| Compound | Gap (eV) |
|---|---|
| LuNiBC | 0 |
| PrLuSe3 | 1.56 |
| CoLu3 | 0 |
| Ge13Lu3Ru4 | 0 |
| LuRhO3 | 2.2 |
| Lu2O3 | 5.5 |